Experimental results

When Co2FeGe (Fm-3m, powder, 298 K) is measured, the formation enthalpy is -46.39 kJ/mol. When Gd5Sb3 (P63/mcm, powder, 300 K) is measured, the formation enthalpy is -880 kJ/mol. When LaCl3 (P63/m, 298 K) is measured, the formation enthalpy is -1071 kJ/mol. Researchers measured Co2Hf (Fd-3m, 298 K) and found that its formation enthalpy is -118.2 kJ/mol.